Band gap
- CsPb2Br5: 3.4 eV
- Pb2V2Se2O11: 2.39 eV
- Ta3Pb: 0 eV
- PbFe12O19: 2.3 eV
- Pb14As6S23: 1.38 eV
- Pb3Nb4O13: 2.95 eV